Band gap
- Hg3AsSe4Br: 2.1 eV
- LaFe4As12: 0 eV
- CdSiAs2: 1.55 eV
- GaAs0.4P0.6: 2.1 eV
- PrOs4As12: 0 eV
- CaCsFe4As4: 0 eV